| Material | $E_g$ (eV) |
|---|---|
| magnesium | 0 |
| Mg3Al2Si3O12 | 8.7 |
| Sr2Mg(BO3)2 | 7.21 |
| strontium magnesium molybdenum oxide (Sr2MgMoO6) | 2.7 |
| Mg2GeSe4 | 2.02 |
| Li2Mg2Ge2S6 | 3.18 |